Ba₃Zr₂S₇ is a semiconductor. Its forbidden gap is 1.28 eV.

The forbidden gap in BaTi₄O₉ amounts to about 3.7 eV.